Bi4O5I2 and LiNb0.11Ta0.89O3 have band gaps of 2.18 and 4.01 eV, respectively. The band gap of Sr3Al2O6 is about 6.3 eV. CsTaWO6 is known to have a band gap of 3.5 eV.